Reported measurements

By experiment, one obtains for Hf2InC (P63/mmc, powder, along c, 298 to 1073 K) a linear thermal expansion coefficient of 7.6 10⁻⁶/K.
Measurements on MgTi2O5 (Cmcm, powder, pseudobrookite, 298 to 873 K) yield a linear thermal expansion coefficient of 10.2 10⁻⁶/K.
Measurements on Sb2O3 (Pccn, powder, along a, 300 K) yield a linear thermal expansion coefficient of 15.9 10⁻⁶/K.
Measurements on MgCoSiO4 (Pnma, along c, 295 to 1273 K) yield a linear thermal expansion coefficient of 9.5 10⁻⁶/K.
Measurements on NaF (Fm-3m, 300 K) yield a linear thermal expansion coefficient of 31.7 10⁻⁶/K.
By experiment, one obtains for Be (P63/mmc, polycrystal, 298 K) a linear thermal expansion coefficient of 11.3 10⁻⁶/K.
By experiment, one obtains for PuO2 (Fm-3m, 298 to 1693 K) a linear thermal expansion coefficient of 11.16 10⁻⁶/K.
By experiment, one obtains for Co0.1Ni0.9Zr2 (I4/mcm, in the basal plane, 303 to 573 K) a linear thermal expansion coefficient of 10.5 10⁻⁶/K.
Measurements on NiCr2O4 (Fd-3m, 298 to 1173 K) yield a linear thermal expansion coefficient of 7.6 10⁻⁶/K.
By experiment, one obtains for Ca4.9Nd0.1P3O12F (P63/m, along c, 298 K) a linear thermal expansion coefficient of 10 10⁻⁶/K.
Measurements on ZnS (P63mc, in the basal plane, 300 K) yield a linear thermal expansion coefficient of 6.54 10⁻⁶/K.
Measurements on CsPbBr3 (Pnma, powder, 300 K) yield a linear thermal expansion coefficient of 43 10⁻⁶/K.
By experiment, one obtains for Cd (P63/mmc, powder, in the basal plane, 298 to 569 K) a linear thermal expansion coefficient of 27.6 10⁻⁶/K.
Measurements on Ti0.88Nb0.12 (Cmcm, orthorhombic alpha'' martensite, along b, 323 to 783 K) yield a linear thermal expansion coefficient of -20.9 10⁻⁶/K.
By experiment, one obtains for HgI (I4/mmm, in the basal plane, 300 to 450 K) a linear thermal expansion coefficient of 60.8 10⁻⁶/K.
By experiment, one obtains for Zr2Co0.889Ni0.111 (I4/mcm, 303 to 573 K) a linear thermal expansion coefficient of 9 10⁻⁶/K.